Measured properties

In the laboratory, ThH18S2O17 (P21/m, 298 K) shows a unit cell of 9.3 Å³ per atom. According to lab measurements, EuPtGe3 (I4mm, BaNiSn3-type tetragonal) has a unit cell of a = 4.48 Å. According to lab measurements, Eu2O3 (Ia-3, cubic C-type (bixbyite)) has a unit cell of a = 10.86 Å. According to lab measurements, Cs2O2 (Immm) has a unit cell of b = 6.43 Å, c = 7.52 Å. According to lab measurements, Cs2FeH12S2O14 (P21/c, 293 K) has a unit cell of 11.9 Å³ per atom. According to lab measurements, CaO2 (Pna21, powder) has a unit cell of a = 7.1 Å, b = 3.59 Å, c = 5.93 Å. According to lab measurements, CeSbSe2O (P4/nmm, powder) has a unit cell of a = 4.09 Å, c = 14.18 Å. In the laboratory, Ca1.5Sr0.5RuO4 (I41/acd, 300 K) shows a unit cell of a = 5.34 Å. In the laboratory, Ni (P63/mmc, film) shows a unit cell of a = 2.5 Å. In the laboratory, Mo3Pt (Pm-3n) shows a unit cell of a = 4.99 Å, 15.5 Å³ per atom. According to lab measurements, Tm0.85Dy0.15Al2 (Fd-3m) has a unit cell of a = 7.79 Å. According to lab measurements, Ba2ScPaO6 (Fm-3m, powder) has a unit cell of a = 8.55 Å. In the laboratory, C6H4O3N8 (C2/c, 293 K) shows a unit cell of 11.1 Å³ per atom. According to lab measurements, GdAs (Fm-3m) has a unit cell of a = 5.85 Å, 25.1 Å³ per atom. In the laboratory, SmRh2 (Fd-3m) shows a unit cell of a = 7.5 Å, 17.6 Å³ per atom. In the laboratory, Yb4As3 (R3c) shows a unit cell of a = 12.56 Å, c = 7.53 Å, 24.5 Å³ per atom.